Bandgap
- Rb2Au2I6: 1.11 eV
- RbTiPO5: 3.35 eV
- RbBiS2: 1.36 eV
- RbZn2BBr2O3: 5.79 eV
- RbF: 10.3 eV
- RbH: 4.91 eV
- Rb2TeI6: 1.43 eV
- Rb2Te: 3.3 eV
- RbSb: 0.88 eV
- RbVO3: 3.1 eV